## Al2CdS4 (I-4)
Measured results
highest zone-centre phonon: 449 cm⁻¹

## Se (P21/c)
Measured results
highest zone-centre phonon: 260 cm⁻¹

## Ba2CoWO6 (Fm-3m, powder)
Measured results
highest zone-centre phonon: 800 cm⁻¹

## Na5La(WO4)4 (I41/a, powder)
Measured results
highest zone-centre phonon: 935 cm⁻¹

## FeGe (P213, cubic B20)
Measured results
highest zone-centre phonon: 290 cm⁻¹

## Bi2Te3 (R-3m, rhombohedral tetradymite-type, 15 K)
Measured results
highest zone-centre phonon: 138.7 cm⁻¹

## ZnO (P63mc, the silent B1 mode, at 10 K, by inelastic neutron scattering, on a single crystal)
Measured results
highest zone-centre phonon: 552 cm⁻¹

## ErPO4 (I41/amd, 295 K)
Measured results
highest zone-centre phonon: 1058 cm⁻¹